Table 4. Gap of some solids
Material	Eg (eV)
yttrium niobate	4.4
AgYSiS4	3.18
LaY	0
yttrium iridate	0.4